How wide is the gap in RbLaTa2O7? It's about 3.88 eV.

LaS0.254Se0.746F possesses a gap of 2.28 eV.

What is the gap of La2Ti2O7? It is about 3.8 eV.

What is the gap of LaNi5? It has none, as it is a metal.